Laboratory data

Q: What unit cell has been measured for FeSiO3 (Pbca, powder, 293 K)?
A: c = 9.079 Å.

Q: What unit cell has been measured for N2H8PO3F (P21/c, 220 K)?
A: 8.91 Å³ per atom.

Task: give the experimental result for Co3Sn0.2In1.8S2 (R-3m, 298 K).
Answer: unit cell a = 5.318 Å, c = 13.63 Å

Q: What unit cell has been measured for EuBRh3 (Pm-3m)?
A: a = 4.188 Å, 14.69 Å³ per atom.

Q: What unit cell has been measured for SnSe (Pnma, powder, orthorhombic Pnma, Pnma setting)?
A: a = 11.48 Å.

Task: give the experimental result for MnC6O2N10H8 (Aea2, 113 K).
Answer: unit cell a = 9.371 Å, b = 12.181 Å, c = 9.186 Å, 9.71 Å³ per atom

Q: What unit cell has been measured for GdB12 (Fm-3m)?
A: a = 7.524 Å.

Task: give the experimental result for BaFeGaO4 (P63).
Answer: unit cell a = 10.838 Å, c = 8.687 Å

Task: give the experimental result for TbMnSi (P4/nmm, powder).
Answer: unit cell a = 4.007 Å, c = 7.132 Å

Task: give the experimental result for TiNi (P21/m, powder, 10 K).
Answer: unit cell a = 2.884 Å, b = 4.11 Å, c = 4.665 Å

Q: What unit cell has been measured for Zn0.8Co0.2Cr2O4 (Fd-3m, cubic spinel, 295 K)?
A: a = 8.328 Å.

Task: give the experimental result for C7H4HgI2S3 (P-1, 100 K).
Answer: unit cell 17.91 Å³ per atom

Task: give the experimental result for C7H6CuN4 (Cmcm, 298 K).
Answer: unit cell a = 8.894 Å, b = 12.185 Å, c = 7.284 Å, 10.96 Å³ per atom

Q: What unit cell has been measured for CaFe2Si2 (I4/mmm, powder)?
A: c = 10.185 Å.

Task: give the experimental result for RbLaTa2O7 (P4/mmm, powder).
Answer: unit cell a = 3.881 Å, c = 11.121 Å

Task: give the experimental result for VCrMoO7 (P-1, 293 K).
Answer: unit cell 13.93 Å³ per atom

Q: What unit cell has been measured for Ba2WO3F4 (Cc, powder)?
A: a = 11.51 Å, b = 9.38 Å, c = 7.19 Å.

Task: give the experimental result for Th2CoB10 (Pbam).
Answer: unit cell a = 5.624 Å, b = 11.228 Å, c = 4.185 Å, 10.16 Å³ per atom

Q: What unit cell has been measured for Na2Cd3Si3O10 (C2/c)?
A: 12.45 Å³ per atom.

Q: What unit cell has been measured for CoC4N9H5 (P21/c, 293 K)?
A: 10.83 Å³ per atom.

Q: What unit cell has been measured for K3HPtS2Cl2O6 (Cmc21)?
A: a = 15.134 Å, b = 10.49 Å, c = 7.054 Å, 18.66 Å³ per atom.

Q: What unit cell has been measured for Cu0.4Zn0.6SeO3 (Pnma, 295 K)?
A: a = 5.9 Å, b = 7.59 Å, c = 5.118 Å.

Task: give the experimental result for K3GdAs2S8 (C2/c, 200 K).
Answer: unit cell 27.30 Å³ per atom

Task: give the experimental result for SrCd2Ge2 (I4/mmm).
Answer: unit cell a = 4.56 Å, c = 11.63 Å, 24.18 Å³ per atom

Task: give the experimental result for Tb4CdNi (F-43m, powder).
Answer: unit cell a = 13.534 Å

Task: give the experimental result for MgTePb2O6 (Fm-3m).
Answer: unit cell a = 7.984 Å, 12.72 Å³ per atom

Task: give the experimental result for V2Hg2O7 (Pnma).
Answer: unit cell a = 7.156 Å, b = 3.636 Å, c = 21.52 Å, 12.73 Å³ per atom

Q: What unit cell has been measured for NbAlCo2 (Fm-3m)?
A: a = 5.94 Å.

Q: What unit cell has been measured for Na2B2Se7 (C2/c)?
A: 23.54 Å³ per atom.

Task: give the experimental result for EuAl4 (I4/mmm, powder, tetragonal BaAl4/ThCr2Si2 type, 300 K).
Answer: unit cell a = 4.399 Å, c = 11.174 Å

Task: give the experimental result for Gd3AuO6 (P-1).
Answer: unit cell 14.15 Å³ per atom

Task: give the experimental result for Sb3WC6O6F17 (P21, 180 K).
Answer: unit cell 15.54 Å³ per atom